GdCo9Si4 is a metal (E_g = 0 eV).

Going from GdPdBi to Gd3Sc2Ga3O12, the band gap rises from 0.08 eV to 6.4 eV.

The band gap of GdTe is 0 eV, as it is metallic.

For Ca2GdSbO6, the band gap is approximately 4.7 eV.

PbGd2Te4 is a narrow-gap material. Its band gap is about 0.46 eV.